Experiments find that MgGeO3 (R-3, powder, 298 K) has a unit cell of a = 4.937 Å, c = 13.741 Å.

Experiments find that LiNbIn0.0165O3 (R3c) has a unit cell of a = 5.156 Å, c = 13.87 Å.